Table 9. Band gap of some solids
Material	$E_g$ (eV)
LiSi2N3	6.4
LaNiBN	0
manganese carbodiimide	3.4
BaZrN2	1.97